Band gap
- LaIr2Si2: 0 eV
- LaRu3Si2: 0 eV
- Mo5Si3: 0 eV
- SiH0.8O0.1Cl0.1: 2.53 eV
- Fe3Si: 0 eV
- USi3: 0 eV
- Y5Si3: 0 eV
- Mn4Si7: 0.6 eV
- CdSiP2: 2.2 eV
- Al4SiO8: 7.7 eV